$E_g$(strontium yttrium niobate) = 3.9 eV.

Niobium-germanium is metallic, so its gap is 0 eV.

The gap of NbPS is 0 eV, as it is metallic.

Take the gap of NbS2Cl2 to be 1.89 eV.

The gap of Nb5Ga3 is 0 eV, as it is metallic.

For Nb3As, the gap is zero.

CuNbO3 (monoclinic) is a semiconductor. Its gap is 2.0 eV.

The valence and conduction bands of La3Ga5.5Nb0.5O14 are separated by 3.95 eV.

Sr5Nb4O15 is a wide-gap material with a gap of approximately 4.04 eV.

The gap in Cu3NbS3.4Se0.6 amounts to 2.44 eV.